The bandgap is 0 eV for CaBi2, 1.7 eV for AgBi(PS3)2, 0.17 eV for Bi(SbTe2)3 and 0 eV for Bi2Rb.